Vanadyl molybdate has a band gap of about 1.6 eV. Mo₃Ge is metallic, so its band gap is 0 eV. Cs₂Mo₁₂Se₁₄ is a metal, with no band gap. For Ni₂Mo₃O₈, E_g = 1.7 eV. Mo₃Re has no band gap: it is a metal. OsMo has no band gap: it is a metal.